For LaBiSSeO, the band gap is around 0.5 eV.

Ti4Co2O has no band gap: it is a metal.

The valence and conduction bands of BiRhO3 are separated by 1.3 eV.

For barium indate (Ba2In2O5), the band gap is 2.94 eV.